Band gap
- BaHf0.331Zr0.669S3: 1.88 eV
- ZrGe: 0 eV
- Zr3Tl: 0 eV
- BaHf0.365Zr0.635S3: 1.89 eV